Pb0.67La0.22TiO3's band gap is 3.26 eV. Ti3Ir has no band gap: it is a metal. Ti2Nb is a metallic conductor, and has no band gap. The band gap of BT2 is 3.4 eV. Ti0.77Ge0.23O2 has a band gap of 3.03 eV. Trithorium tetraphosphide (Th3P4) is characterized by a band gap of 0.43 eV. Rh3Th7 has a band gap of 0 eV. It is a metal. IrSi3Th is a metal, with no band gap. K2Cu2ThS4 exhibits a band gap of around 2.17 eV. Ir2Th is a metallic conductor, and has no band gap.